Cu3AsSe4 (I-42m)
Bandgap: 0.88 eV

CuTaO3
Bandgap: 2.23 eV

CuInS0.4Se1.6
Bandgap: 0.99 eV

Cu3NaSn2O6
Bandgap: 2.2 eV